The forbidden gap is 0 eV for Ti75Ta25 and 0.2 eV for BaTiSe3.